Laboratory data

- Cu3Se2 (P-421m): unit cell (measured) a = 6.402 Å, c = 4.279 Å, 17.54 Å³ per atom
- SrP3 (C2/m): unit cell (measured) b = 7.288 Å
- NdRhIn2 (Cmcm, polycrystal): unit cell (measured) b = 10.127 Å
- C3H5Cl5NNb (Pna21, 293 K): unit cell (measured) a = 13.627 Å, b = 10.111 Å, c = 7.926 Å